Uranium arsenide (UAs) is metallic, so its band gap is 0 eV. Iron sulfarsenide (FeAsS) is characterized by a band gap of around 0.78 eV. OsAsS is known to have a band gap of 1.3 eV. The accepted value for the band gap of barium manganese arsenide (BaMn2As2) is approximately 0.86 eV.